For Sr2MoO4, the band gap is zero. MoO3 is characterized by a band gap of around 3.0 eV. The valence and conduction bands of K0.3MoO3 are separated by 0.15 eV. The band gap of MoAl3 is 0 eV, as it is metallic. The band gap of CdMo6S8 is 0 eV, as it is metallic. La2MoO6 is a wide-gap material. Its band gap is around 3.65 eV. Ga2Mo2C is a metal (Eg = 0 eV). Cs2Mo12Se14 is a metal (Eg = 0 eV). MoTe2 is known to have a band gap of 1.0 eV. For MoC0.5B0.5, the band gap is zero.